Consider Bi12O15Cl6, which has a gap of 2.54 eV.

The accepted value for the gap of Zn0.9Ga0.1N0.1O0.9 is 2.82 eV.